What is the band gap of PdMn? It has none, as it is a metal.

Mn3Sn is a metal (Eg = 0 eV).

Eg(MnSb2S4) = 1.0 eV.

MnTe is a semiconductor. Its band gap is 1.3 eV.

For BaMn2As2, the band gap is 0.86 eV.

Ca3Mn2O7 exhibits a band gap of 1.29 eV.